Measured properties

AlGaAs2 (F-43m, 80 K): Sn-As nearest-neighbour bond length (+/- 0.02 A) around dilute Sn on the group-III site in Ga0.7Al0.3As (30% Al, not 50%), cooled in the dark so that Sn is taken to be mainly in the deep DX state; 0.03 A longer than for the shallow Sn donor in GaAs by measurement -> value 2.6 A
CaSiO3 (P-1): Mean (Si,Ge)-O bond length at tetrahedral site T2 (79.4% Ge on that site) in wollastonite with 85% of all Si replaced by Ge; an average over Si and Ge by measurement -> value 1.702 A